The accepted value for the band gap of CeOs4P12 is approximately 0.3 eV. NdOs4Sb12 is a metal, with no band gap. OsNb is a metallic conductor, and has no band gap. Os is a metallic conductor, and has no band gap. Take the band gap of OsSi to be 0.34 eV. BaOs4P12 has a band gap of 0 eV. It is a metal. OsAs2 ($E_g$ = 0.9 eV) is a semiconductor. The band gap of TiOsP is 0 eV, as it is metallic. OsB2 is a metal ($E_g$ = 0 eV). The band gap of Be5Os is 0 eV, as it is metallic.